E_g(Li0.016Ni0.984O) = 3.85 eV. Going from Li2SrTa2O7 to lithium gallate, the band gap rises from 3.9 eV to 5.6 eV. It takes 3.76 eV to lift an electron across the band gap of Li2CdSiS4. Metallic lithium (Li) is a metal (E_g = 0 eV). E_g(CsLi0.2W1.8O6) = 3.5 eV. For Li2CdGeSe4, E_g = 2.5 eV. The valence and conduction bands of lanthanum dititanate (La2Ti2O7) are separated by approximately 3.8 eV. It takes about 0.05 eV to lift an electron across the band gap of LaPdBi. CdLa2S4 possesses a band gap of approximately 2.6 eV.